Experiment gives H8C5N2O3 (P21/c, 296 K) a unit cell of 9.22 Å³ per atom.
Experiment gives La3ZrSb5 (P63/mcm, 295 K) a unit cell of a = 9.583 Å.
Experiments find that Mn0.9Zn0.1TiO3 (R-3) has a unit cell of a = 5.131 Å, c = 14.246 Å.
Experiment gives C6H9PO5N2 (Cc, 293 K) a unit cell of 9.93 Å³ per atom.
Experiment gives BaFe1.89S1.5Se1.5 (Pnma, 4 K) a unit cell of a = 11.548 Å, b = 5.321 Å, c = 8.991 Å.
Experiment gives Nb0.1Ti0.9S2 (P-3m1) a unit cell of a = 3.401 Å, c = 5.708 Å.
Experiments find that SmIr2Si2 (I4/mmm, powder, low-temperature phase, ThCr2Si2 type, 300 K) has a unit cell of a = 4.067 Å, c = 10.018 Å.
Experiment gives BaLi2Pb (Pmmn) a unit cell of a = 4.965 Å, b = 7.17 Å.
Experiments find that H9C2N5Cl2 (P21/c, 298 K) has a unit cell of 9.96 Å³ per atom.
Experiment gives MnH2SO5 (C2/c) a unit cell of 10.59 Å³ per atom.
Experiment gives Sr4P2O (I4/mmm) a unit cell of c = 15.985 Å.
Experiments find that Ba3ZnTa2O9 (P-3m1, powder, 300 K) has a unit cell of a = 5.796 Å, c = 7.091 Å.
Experiments find that Mg2Al2Se5 (P-3m1) has a unit cell of c = 16 Å.
Experiments find that V3Pb5ClO12 (P63/m) has a unit cell of a = 10.31 Å, c = 7.34 Å, 16.09 Å³ per atom.
Experiments find that NaAlSi2O6 (C2/c, 150 K) has a unit cell of 10.03 Å³ per atom.
Experiment gives NaC4O2N11H6 (C2/c, 296 K) a unit cell of 10.73 Å³ per atom.
Experiment gives SrCoNiAs2 (I4/mmm, ThCr2Si2-type tetragonal, 300 K) a unit cell of a = 4.042 Å, c = 11.03 Å.
Experiment gives MoSe2 (P63/mmc, 2H) a unit cell of c = 12.93 Å.
Experiments find that CaIr4Sb11Sn (Im-3, filled skutterudite, 300 K) has a unit cell of a = 9.269 Å.
Experiment gives Ba2FeUO6 (Fm-3m) a unit cell of a = 8.312 Å.
Experiment gives Cs2KMnF6 (Fm-3m) a unit cell of a = 9.067 Å.
Experiments find that Ba2YReO6 (Fm-3m, powder, B-site ordered cubic double perovskite) has a unit cell of a = 8.363 Å.
Experiments find that CuGa0.74In0.26Te2 (I-42d) has a unit cell of a = 6.044 Å, c = 12.052 Å.
Experiments find that NaSnN (P63mc, 220 K) has a unit cell of a = 3.331 Å, c = 10.892 Å.
Experiments find that C6H9O5N3S (Cc, 293 K) has a unit cell of 10.01 Å³ per atom.
Experiments find that Cs5GeAs3 (Pnma) has a unit cell of a = 14.615 Å, b = 6.045 Å, c = 15.964 Å, 39.18 Å³ per atom.
Experiment gives Zn2H8S3N2O12 (P213, 293 K) a unit cell of a = 9.995 Å, 9.24 Å³ per atom.
Experiments find that K2ZnSe2 (Ibam, powder) has a unit cell of c = 6.435 Å.
Experiment gives HfSn2 (P6422) a unit cell of a = 5.487 Å, c = 7.625 Å.
Experiment gives C17H13FN2S (P-1, 293 K) a unit cell of 10.83 Å³ per atom.
Experiment gives Mg(GaO2)2 (Fd-3m, powder) a unit cell of a = 8.298 Å.
Experiments find that Li1.25Cr0.25Ti1.5O4 (Fd-3m, powder, cubic spinel) has a unit cell of a = 8.344 Å.